| Compound | Band gap (eV) |
|---|---|
| U₆Ni | 0 |
| LuNi₄P₂ | 0 |
| La₂NiO₄ | 4.0 |
| Pt0.5Ni0.5 | 0 |